CsCuS6 has a band gap of approximately 2.2 eV. The band gap of Cu3HoS3 is approximately 1.65 eV. The band gap of Cu0.68Ag0.3InTe2 (0.9 eV) is narrower than that of Cu2SiS3 (2.56 eV). Consider CuBS2, which has a band gap of 3.61 eV. Cu3YS3 is a semiconductor. Its band gap is 1.78 eV. The conduction band of BaCu2S2 lies approximately 2.3 eV above its valence band. Cu2S (chalcocite) is a semiconductor with a band gap of approximately 1.2 eV. CuBr's band gap is approximately 2.99 eV. The conduction band of Cu2BaGeSe4 lies 1.88 eV above its valence band.